The band gap is 0 eV for Tm₂Fe₃Si₅, 1.46 eV for Co(SiP)₃, 2.2 eV for Ag₂BaSiS₄, 0.2 eV for RuSi0.5Ge0.5, 1.12 eV for Si and 0.35 eV for CrSi₂.